Table 8. Band gap of some solids
Material	$E_g$ (eV)
metallic lithium (Li)	0
lithium indium selenide (LiInSe₂)	2.86
lithium calcium hexafluoroaluminate	12.65
Li₂CdSiS₄	3.76
LiMgVO₄	3.43
lithium chloride (LiCl)	9.4